Reported measurements

Co3Sn2S2 (R-3m, a magnetic Weyl semimetal, at 20 K, by angle-resolved photoemission, on a single crystal) | experimental | band topology touching
LaAs (Fm-3m, by angle-resolved photoemission) | experimental | band topology trivial
Bi2Te2Se (R-3m, at 10 to 80 K, by angle-resolved photoemission, on a single crystal) | experimental | band topology strong
Mg3Sb2 (P-3m1, by angle-resolved photoemission) | experimental | band topology trivial